- Sr2MnSi2O7 (P-421m, polycrystal): static permittivity (experimental) 8.8
- Ba5NbTa3O15 (P-3m1, polycrystal, 86.7% dense): static permittivity (experimental) 25.7
- Pb0.848Sn0.152Te (Fm-3m, 1.6 K): static permittivity (experimental) 4610
- KCl (Fm-3m): static permittivity (experimental) 4.85
- RbTaO3 (Pm-3m, 300 K): static permittivity (experimental) 1500
- Bi2TeO5 (Aem2, along a, 295 K): static permittivity (experimental) 62
- GaP (F-43m, zinc blende): static permittivity (experimental) 11.15
- NaF (Fm-3m, 4.2 K): static permittivity (experimental) 4.73
- CaCO3 (R-3c, in the basal plane): static permittivity (experimental) 8.68
- BiFeO3 (R3c, rhombohedrally distorted perovskite, in the basal plane, 300 K): static permittivity (experimental) 55
- SnO2 (P42/mnm, along c): static permittivity (experimental) 9.58
- Se (P21/c): static permittivity (experimental) 7.73
- Sb2Te3 (R-3m, in the basal plane): static permittivity (experimental) 168
- YbF3 (Pnma, along c, 295 K): static permittivity (experimental) 15.81
- LiTaO3 (R3c, in the basal plane, 296 K): static permittivity (experimental) 53
- Ca4YB3O10 (Cm, along a): static permittivity (experimental) 9.57
- Y2O3 (Ia-3, film, 19.4 nm, mainly cubic): static permittivity (experimental) 11.5
- LaHfO2N (Pnma): static permittivity (experimental) 30
- RbTaO3 (P4mm, 200 K): static permittivity (experimental) 700
- BaTaO2N (Pm-3m): static permittivity (experimental) 220
- GdTiTaO6 (Pnma, 98% dense): static permittivity (experimental) 37.9
- Ba2Sr3Ta4O15 (P-3m1): static permittivity (experimental) 33.1
- C2H9N4O4P (Cc, middle principal value, 293 K): static permittivity (experimental) 5.33
- SiC (P63mc, along c, from refractive index data): static permittivity (experimental) 10.03